PtTe has no energy gap: it is a metal. The energy gap in Cu3YTe3 amounts to around 0.72 eV. Chromium silicon tritelluride (CrSiTe3) exhibits an energy gap of 0.4 eV. Cd3In2Te6 has a 1.16 eV energy gap. K2ZnTe2 exhibits an energy gap of 3.0 eV. For KAgTeS3, the energy gap is 2.4 eV. With an energy gap of about 2.12 eV, CsZnHoTe3 is a semiconductor. Cd0.9432Zn0.0568Te is a semiconductor. Its energy gap is about 1.55 eV. Iron ditelluride ($E_g$ = 0.92 eV) is a semiconductor. For Ba2ZnTeO6, the energy gap is about 3.52 eV.